Forbidden gap
- trinickel tetraselenide: 0 eV
- Li2NiSn3S8: 1.35 eV
- dysprosium nickel borocarbide: 0 eV
- DyNiSb: 0.13 eV
- Yb2Ni12P7: 0 eV
- Rb1.56Ni0.78Ti7.22O16: 2.45 eV
- LaNi9Si4: 0 eV
- YNiBC: 0 eV
- U3Ni3Sb4: 0.27 eV
- Ni0.5Zn0.5Fe2O4: 2.02 eV